Band gap
- Cu1.85Zn0.66Cd0.44SnS4.1: 1.41 eV
- Pd2YSn: 0 eV
- SnSe2: 1.0 eV
- Cs2SnI2Cl2: 2.62 eV
- SnS0.8Se1.2: 1.53 eV
- SnCl2: 3.9 eV
- CdSnO3: 3.0 eV
- Li2SnS3: 2.38 eV
- CsInSn2Se6: 1.78 eV
- SnCu5: 0 eV